Forbidden gap
- dibismuth trimolybdenum dodecaoxide: 2.88 eV
- Sr3.00N0.97O0.050Bi1.060: 0.89 eV